The gap is 0.74 eV for TlSe, 2.05 eV for Tl2Hg3S4, 2.3 eV for TlPbI3, 1.79 eV for Tl0.8In0.8Sn0.2Se2, 1.4 eV for Tl2O3 and 0 eV for TlMg.